The bandgap is 0 eV for ThAsSe, 0.7 eV for zinc tin arsenide, 1.07 eV for LaOMnAs, 2.31 eV for Mn₂As₄H₃₂S₁₆N₈, 1.82 eV for boron monoarsenide, 1.3 eV for thallium arsenic selenide, 0.2 eV for iron diarsenide, 0.88 eV for Cu₃AsSe₄ (I-42m), 0 eV for BaRu₂As₂ and 0.62 eV for Ga0.917In0.083As0.079Sb0.921.